Ce3Br(SiS4)2 possesses a forbidden gap of 2.82 eV.

Cs2SnCl5.11Br0.89's forbidden gap is around 4.42 eV.